The band gap is 2.1 eV for sodium tetrathiovanadate (Na3VS4), 1.8 eV for thallium vanadium sulfide (Tl3VS4), 0 eV for vanadium disilicide (VSi2) and 2.92 eV for Na2CaV4O12.